HfS1.2Se0.8 has a 1.66 eV band gap.

ZnDy2S4 has a wider band gap (3.1 eV) than europium sulphide (EuS) (1.65 eV).

The accepted value for the band gap of copper aluminum sulfide (CuAlS2) is 3.5 eV.